Band gap
- Ga2Se0.3Te2.7: 1.15 eV
- Ba4Ga4SnSe12: 2.16 eV